Eu2MnGe2S6O is a semiconductor. Its band gap is 2.34 eV. The conduction band of Mg2Ge0.6Si0.4 lies about 0.75 eV above its valence band. Sr1.3Pb0.7GeSe4's band gap is about 1.65 eV. What is the band gap of Cu2HgGeS4? It is 1.6 eV.